Laboratory data

[experimental] LiH2NO3 (P21/c): unit cell = 10.5 Å³ per atom
[experimental] Sb2Te2.38Se0.62 (R-3m): unit cell = a = 4.21 Å, c = 30.1 Å